Measured properties

Er (P63/mmc, polycrystal, load 3 N) by measurement -> Vickers hardness 0.814 GPa
PbBi2Te2S2 (R-3m, 42-layer polytype, load 0.196 N) by measurement -> Vickers hardness 0.5 GPa
V5Ge3 (I4/mcm, polycrystal) by measurement -> Vickers hardness 9 GPa
DyTaO4 (C2/c) by measurement -> Vickers hardness 5.24 GPa
Au5Sn (R32, load 0.49 N) by measurement -> Vickers hardness 1.33 GPa
Os (P63/mmc) by measurement -> Vickers hardness 3.03 GPa
TiPt (Pmma, polycrystal, load 98 N) by measurement -> Vickers hardness 2.47 GPa
NbC (Fm-3m, polycrystal, 97.8% dense, load 98 N) by measurement -> Vickers hardness 15.5 GPa
CoS2 (Pa-3) by measurement -> Vickers hardness 10.7 GPa
HfCo2Sn (Fm-3m, polycrystal, 98% dense, load 4.9 N) by measurement -> Vickers hardness 8.82 GPa
CuBi2O4 (P4/ncc, load 0.245 N) by measurement -> Vickers hardness 3.5 GPa
BiF3 (Fm-3m, load 0.98 N) by measurement -> Vickers hardness 1.5 GPa